GdRhIn5 (P4/mmm, tetragonal, 20 K) by measurement -> unit cell a = 4.59 Å, c = 7.43 Å
Ba0.6K0.4Fe2As2 (I4/mmm, tetragonal ThCr2Si2-type, 300 K) by measurement -> unit cell a = 3.91 Å, c = 13.34 Å
CuAlCl4 (P-42c) by measurement -> unit cell a = 5.44 Å, c = 10.11 Å
NbPd3 (I4/mmm) by measurement -> unit cell a = 3.9 Å, c = 7.91 Å, 15.0 Å³ per atom
Mg3Au (P-3c1) by measurement -> unit cell a = 8.04 Å, c = 8.46 Å, 19.7 Å³ per atom
BaHf0.331Zr0.669S3 (Pnma) by measurement -> unit cell a = 7.05 Å, b = 9.94 Å, c = 7.02 Å
BaFeO2F (Pm-3m, powder, cubic perovskite, 298 K) by measurement -> unit cell a = 4.06 Å
KEuPSe4 (Pnma, 170 K) by measurement -> unit cell a = 17.52 Å, b = 7.01 Å, c = 6.9 Å, 30.3 Å³ per atom